- KNbO3 (P4mm): unit cell (measured) a = 3.996 Å, c = 4.063 Å, 12.98 Å³ per atom
- LiTaO3 (R3c, powder): unit cell (measured) a = 5.159 Å, c = 13.745 Å
- H4PbC5N2O5 (P21/c, 295 K): unit cell (measured) 11.08 Å³ per atom
- Sn2SbS2I3 (Cmcm): unit cell (measured) a = 4.275 Å
- CaV3O7 (Pnma, 275 K): unit cell (measured) a = 10.437 Å, b = 10.367 Å, c = 5.295 Å, 13.02 Å³ per atom
- Cs3Bi2Br5.35I3.65 (P-3m1): unit cell (measured) a = 8.163 Å, c = 10.032 Å
- Pt0.33Rh0.67 (Fm-3m): unit cell (measured) a = 3.845 Å
- Ce3In (Pm-3m, powder): unit cell (measured) a = 5.06 Å
- AgC2N3 (P3121, 293 K): unit cell (measured) a = 3.599 Å, c = 22.859 Å
- Er4Zr3O12 (R-3): unit cell (measured) a = 9.698 Å, c = 9.054 Å
- PbC2I3N4O2 (P-1, 200 K): unit cell (measured) 27.01 Å³ per atom
- Er4Mo4O11 (Pbam, 293 K): unit cell (measured) a = 10.627 Å, b = 15.763 Å, c = 5.64 Å, 12.43 Å³ per atom
- La2ZnRhO6 (P21/c, powder): unit cell (measured) a = 5.584 Å
- C4H6NO (P-1, 295 K): unit cell (measured) 10.41 Å³ per atom
- Na2Cd3Si3O10 (C2/c): unit cell (measured) 12.68 Å³ per atom
- V0.9625W0.0375O2 (P42/mnm): unit cell (measured) a = 4.559 Å, c = 2.857 Å
- C42H24F14N4O4 (P-1, 100 K): unit cell (measured) a = 5.581 Å, b = 8.44 Å, c = 20.121 Å
- NdGaGe2O7 (P21/c): unit cell (measured) 12.31 Å³ per atom
- KH3F4 (R-3c): unit cell (measured) a = 7.458 Å, c = 11.818 Å, 11.86 Å³ per atom
- CaGePt (Pnma): unit cell (measured) a = 7.169 Å, b = 4.409 Å, c = 7.438 Å, 19.59 Å³ per atom
- Tb2Rh3Ga (R-3m, polycrystal): unit cell (measured) a = 5.567 Å
- Ag2BiO3 (Pnn2): unit cell (measured) a = 5.983 Å, b = 6.324 Å, c = 9.576 Å
- TlH12C4O2S2I3 (C2/c, 298 K): unit cell (measured) 17.05 Å³ per atom
- TbRuAsO (P4/nmm): unit cell (measured) c = 8.078 Å